composition & method & unit cell \\
\hline
K4CdCl6 (R-3c) & experiment & a = 12.092 Å, c = 14.809 Å, 28.41 Å³ per atom \\
Sc6RuTe2 (P-62m, polycrystal, 295 K) & experiment & c = 3.855 Å \\
CaO (Fm-3m) & experiment & a = 4.811 Å, 13.91 Å³ per atom \\
Zr5AlSn3 (P63/mcm) & experiment & c = 5.871 Å \\